| Compound | E_g (eV) |
|---|---|
| Pb5(VO4)3Cl | 2.99 |
| Ba4Ge3S9Cl2 | 2.91 |